Table 5. Band gap of some solids
Material	$E_g$ (eV)
Na0.5Bi2.5Nb2O9	3.46
LaOBiS2	1.0
Na2FeH4C5(N2O)3	2.45
holmium manganite	1.35
VAl(TeO4)2	2.9
arsenic trioxide (As2O3)	4.0
Cu6Ge6O18	3.47
LaNb3O9	3.22
BaCoSO	1.3
Zn0.95Mg0.05O	3.26